Band gap
- Na8Sn2(Ge2S6)2: 2.06 eV
- CsSnCl0.3Br2.7: 1.87 eV
- Ti0.99Sn0.01O2: 3.32 eV
- SnS1.7Se0.3: 1.87 eV